The band gap of Li2PdO3 is approximately 2.29 eV. The conduction band of LiCdP lies about 1.3 eV above its valence band. The conduction band of Cu3LiSn2O6 lies about 2.2 eV above its valence band. It takes approximately 3.51 eV to lift an electron across the band gap of Li2Ga2GeS6. Li3AlP2 has a wider band gap (2.75 eV) than Li3Sb (hexagonal) (1.0 eV).